Cu2Sn0.5Si0.5S3 is characterized by a band gap of 1.4 eV.

The accepted value for the band gap of SrEr2S4 is 3.54 eV.

Consider BaPrCuS3, which has a band gap of 2.1 eV.

KSnAsS5 has a band gap of 2.11 eV.

The accepted value for the band gap of ZnIn2S4 (hexagonal) is 2.29 eV.

Calcium lanthanum sulphide and copper aluminium disulphide have band gaps of 2.7 and 3.5 eV, respectively.

AGS is a semiconductor. Its band gap is around 2.7 eV.

CuRh2S4 has a band gap of 0 eV. It is a metal.

C24H26N2O2S2 is known to have a band gap of around 2.74 eV.